Values from experiment

In the laboratory, Mo4Nd2Al3C3 (C2/c, powder, monoclinic i-MAX, 300 K) shows a unit cell of a = 9.668 Å, b = 5.595 Å, c = 14.17 Å.
In the laboratory, LaNi5 (P6/mmm, powder, 295 K) shows a unit cell of a = 5.016 Å.
According to lab measurements, Co2PClO4 (C2/c) has a unit cell of 13.02 Å³ per atom.
In the laboratory, BaTm2CuO5 (Pnma) shows a unit cell of a = 12.095 Å, b = 5.6 Å, c = 7.06 Å, 13.28 Å³ per atom.
In the laboratory, ScB4H20N (P21/c, 240 K) shows a unit cell of 9.22 Å³ per atom.
According to lab measurements, Rb2VP2O8 (P212121) has a unit cell of a = 7.101 Å, b = 9.174 Å, c = 12.801 Å, 16.04 Å³ per atom.
In the laboratory, U2B9O22 (P21, 100 K) shows a unit cell of 11.63 Å³ per atom.
In the laboratory, Ta2H0.94 (C222, 298 K) shows a unit cell of b = 4.733 Å.
According to lab measurements, TbHTe (P-6m2) has a unit cell of a = 4.023 Å.
According to lab measurements, Ba2AsSbSe5 (P21, monoclinic Ba2As2Se5 type, 293 K) has a unit cell of a = 9.52 Å, b = 12.522 Å, c = 10.227 Å.
In the laboratory, Li3Sb (Fm-3m) shows a unit cell of a = 6.576 Å.
According to lab measurements, TiSi2 (P6422, film) has a unit cell of a = 4.71 Å, c = 6.53 Å.
In the laboratory, TbH9C5N2O8 (C2, 293 K) shows a unit cell of 10.11 Å³ per atom.
According to lab measurements, NpB8O17 (Cc, 100 K) has a unit cell of 11.37 Å³ per atom.
According to lab measurements, TiH5C5Cl3 (P21/m, 296 K) has a unit cell of 14.71 Å³ per atom.
According to lab measurements, CoNb4Se8 (P63/mmc, 2x2 ordered Co-intercalated 2H-NbSe2, 295 K) has a unit cell of a = 6.918 Å, c = 12.39 Å.